The band gap of rhodium monophosphide (RhP) is 0 eV, as it is metallic. LaRh3Si2 is a metal ($E_g$ = 0 eV). CeRh3 is metallic, so its band gap is 0 eV. The band gap in rhodium sesquisulfide (Rh2S3) amounts to 0.8 eV. Rh4Sn13Sr3 has a band gap of 0 eV. It is a metal. The band gap of HfRh3 is 0 eV, as it is metallic. RhBi2 is a metal, with no band gap. ScRh2 is metallic, so its band gap is 0 eV. GeRh is a metal ($E_g$ = 0 eV). LaRh2As2 is a metallic conductor, and has no band gap.